Reported measurements

As measured, CoAl0.3Fe1.7O4 (Fd-3m) is found to have a unit cell of a = 8.363 Å.
C4H12CdI2N4O4 (Fdd2) was studied experimentally, and its unit cell equals a = 12.889 Å, b = 26.361 Å, c = 8.27 Å.
CH3N3 (P21/c, 93 K) was studied experimentally, and its unit cell equals 8.79 Å³ per atom.
As measured, Ag2CdSiS4 (Pmn21, 294 K) is found to have a unit cell of a = 7.957 Å.
As measured, TcH3C2Cl2O2 (P-1, 100 K) is found to have a unit cell of 13.77 Å³ per atom.
CaFeSi2O6 (C2/c, monoclinic clinopyroxene, 300 K) was studied experimentally, and its unit cell equals b = 9.021 Å.
NaNdP4O12 (P21/c) was studied experimentally, and its unit cell equals 12.98 Å³ per atom.
YP3O9 (R-3) was studied experimentally, and its unit cell equals a = 21.042 Å, c = 12.159 Å, 14.94 Å³ per atom.
As measured, Ni2Si (Pnma, orthorhombic Pnma, Pnma setting) is found to have a unit cell of a = 4.992 Å.
Ni0.289Fe2.708O4 (Fd-3m, 295 K) was studied experimentally, and its unit cell equals a = 8.383 Å.
Ag3Pd (Fm-3m) was studied experimentally, and its unit cell equals a = 4.037 Å.
As measured, Er0.1Gd0.9VO4 (I41/amd, 298 K) is found to have a unit cell of a = 7.2 Å, c = 6.34 Å.